| Crystal | $E_g$ (eV) |
|---|---|
| La5Cu6O4S7 | 2.0 |
| KZrCuS3 | 1.4 |
| zinc disulfide | 2.7 |
| CdGaInS4 | 2.58 |